AgY has no band gap: it is a metal.

Y₄S₃(Si₂O₇) is a wide-gap material with a band gap of approximately 3.6 eV.

YCo₉Si₄ has a band gap of 0 eV. It is a metal.

For Y₂Co₁₇, the band gap is zero.

YGa₂ is metallic, so its band gap is 0 eV.

The band gap of YCr₆Ge₆ is 0 eV, as it is metallic.